CuH3C4IN is a semiconductor. Its band gap is approximately 2.28 eV. The band gap of copper disulfide (CuS2) is 0 eV, as it is metallic. Copper(I) bromide (CuBr) is a semiconductor. Its band gap is about 2.99 eV. BiCuSO is a semiconductor. Its band gap is 1.07 eV.